For Ce₂Ge₅Rh₃, the energy gap is zero. CeFe₂Al₁₀ has an energy gap of approximately 0.06 eV. Another example is CeScO₃, with an energy gap of around 2.91 eV. What is the energy gap of CeClO? It is 3.05 eV. What is the energy gap of CeAl₃Ni₂? It has none, as it is a metal. What is the energy gap of CeRu₂Si₂? It has none, as it is a metal. The energy gap of CeGa₂ is 0 eV, as it is metallic. Sr₂CeIrO₆ exhibits an energy gap of about 0.3 eV. What is the energy gap of CeS? It has none, as it is a metal. Ce₂SiS₅ is known to have an energy gap of around 2.34 eV.